Values from experiment

## CdCO3 (R-3c, powder, 295 K): Mean volume compressibility, -d(V/V0)/dP, from a linear fit over 0 to 7.3 GPa at room temperature (positive means the cell shrinks under pressure; run 2, V0 taken from the recovered sample)
Measured results
value: 8.9 1e-3 1/GPa

## CaMg(CO3)2 (R-3, powder, along a, 298 K): Mean linear compressibility of the hexagonal a axis at 298 K, -(1/a0) da/dP, from a linear fit over a few GPa. Positive means that a shrinks under pressure
Measured results
value: 2 1e-3 1/GPa

## Ga2O3 (C2/m): Linear compressibility of the a axis of bulk β-Ga2O3 under pressure: fractional shortening per GPa (positive means the axis shrinks)
Measured results
value: 1.99 1e-3 1/GPa

## TlInSe2 (I4/mcm): Linear compressibility of the a axis (across the chains) of tetragonal TlInSe2 at low pressure, -(1/a) da/dP, positive for contraction, from data up to 3.3 GPa
Measured results
value: 14.23 1e-3 1/GPa

## Li2O (Fm-3m, powder, 295 K): Relative pressure coefficient (1/ω)dω/dP of the Raman-active T2g mode of antifluorite Li2O at 50 GPa, where the mode lies at 758 cm-1, from a fit to room-temperature Raman shifts (positive means the frequency rises on compression)
Measured results
value: 5.5 1e-3 1/GPa

## Mg2SiO4 (Imma): Mean linear compressibility of the c axis (about 8.26 Å), -(1/c)dc/dP, under hydrostatic pressure from 0 to 10.12 GPa; positive means the axis shortens
Measured results
value: 2 1e-3 1/GPa

## Ga2HgS4 (I-4, powder): Linear compressibility of the a axis of HgGa2S4 under hydrostatic pressure, -(1/a)(da/dP) at zero pressure and room temperature, from data below 10 GPa (positive: the axis shortens under pressure)
Measured results
value: 7.6 1e-3 1/GPa

## Ga2O3 (C2/m): Linear compressibility of the a axis (12.23 A, C2/m) of bulk beta-Ga2O3: fractional shortening per GPa of hydrostatic pressure (positive = the axis shrinks)
Measured results
value: 1.99 1e-3 1/GPa

## CeRh2Si2 (I4/mmm, powder, along a, 295 K): linear compressibility along the a axis, -(1/a) da/dP
Measured results
value: 2.2 1e-3 1/GPa

## Al2SiO5 (P-1): Linear compressibility of the mean Al-O bond length in kyanite's Al4 octahedron, 0 to 4.56 GPa (positive means shortening under pressure)
Measured results
value: 1.29 1e-3 1/GPa

## CeCoSi (P4/nmm, powder, 300 K): rate of decrease of the axial ratio c/a with pressure at 300 K
Measured results
value: 6.4 1e-3 1/GPa

## Ga2O3 (C2/m): Linear compressibility of the b axis of bulk β-Ga2O3 under pressure: fractional shortening per GPa (positive means the axis shrinks)
Measured results
value: 1.45 1e-3 1/GPa